| Compound | Band-gap energy (eV) |
|---|---|
| SrTa₂O₆ (orthorhombic) | 4.4 |
| Ba₃Ta₂Se₉ | 1.6 |